Table 5. Energy gap of some solids
Material	Eg (eV)
Pr₂TeO₆	3.7
SrBi₂O₆	1.93
BT4	3.7
NaBi(WO₄)₂	3.47